The conduction band of La3GaS5O lies around 2.3 eV above its valence band.

$E_g$(krypton (Kr)) = 11.61 eV.

The gap in KB3P2S10 amounts to 3.49 eV.

The valence and conduction bands of KHfCuS3 are separated by 1.7 eV.

Potassium (K) has no gap: it is a metal.

The gap in K4GeSe4 amounts to 2.46 eV.